ZnSc₂Se₄ has a wider band gap (1.35 eV) than RhSe₂ (0.6 eV). Hg₂GeSe₄ has a 1.17 eV band gap. GeS0.63Se0.37's band gap is 1.42 eV.